Cadmium(II) oxide is characterized by a bandgap of around 0.84 eV. Cd0.95Mn0.05Te ($E_g$ = 1.66 eV) is a semiconductor.